The bandgap in Ca₃V₂O₈ amounts to 3.55 eV.

The accepted value for the bandgap of CaO is around 7.0 eV.